Ag2GeS3
Forbidden gap: 1.98 eV

Ag6HgSiSe6
Forbidden gap: 1.0 eV